Some typical values of the bandgap are 4.08 eV for SnI2(O3F)2, 0 eV for Co4La3Sn13, 3.09 eV for K2BaSnS4 and 0.18 eV for tin telluride.